Consider LiNb0.94Ta0.06O3, which has a band gap of 3.87 eV. LiC12 is a metal, with no band gap. Lithium nickel dioxide (LiNiO2)'s band gap is 0.4 eV. LiLu(MoO4)2 is a wide-gap material. Its band gap is about 3.58 eV. For Li2SrGeS4, the band gap is around 3.75 eV. Li0.5Zn0.5Ge1.5Ga0.5N3 ($E_g$ = 3.27 eV) is a wide-gap material.